Take the band gap of Li2MnSn3S8 to be 1.28 eV. RhSn2 has a band gap of 0 eV. It is a metal.